| Crystal | $E_g$ (eV) |
|---|---|
| Zn0.11Cd0.89Se | 1.82 |
| cadmium tellurite (CdTeO3) | 3.9 |